Table 3. Bandgap of some solids
Material	E_g (eV)
CaGe3	0
Cu2CdGeS1.6Se2.4	1.61
Li2HgGeSe4	2.27
CuGe2Hf	0
Ca3Ir4Ge13	0
magnesium germanium diphosphide	2.0